ZnSnP2 (chalcopyrite) ($E_g$ = 1.66 eV) is a semiconductor. For Ca2Sn, the band gap is 0.9 eV. LiSn is metallic, so its band gap is 0 eV. The accepted value for the band gap of Pb2.2Sn0.8O4 is 2.5 eV. ZnSnP14 and Li4SnS4 have band gaps of 1.6 and 3.54 eV, respectively. What is the band gap of AgIn0.95Sn0.05O2? It is about 2.05 eV. SnS1.88Se0.12 is characterized by a band gap of 2.01 eV. AuSn is metallic, so its band gap is 0 eV. Ag2SnSe3 ($E_g$ = 0.81 eV) is a semiconductor.